Table 7. Band gap of some solids
Material	E_g (eV)
uranium diboride	0
triuranium silicide	0
UPd₂Si₂	0
UMn₂	0
UPt₄Ir	0
USnAu	0
Pd₂SnU₂	0
UCuSn	0
UPt₅	0
dicesium uranium hexachloride (Cs₂UCl₆)	3.17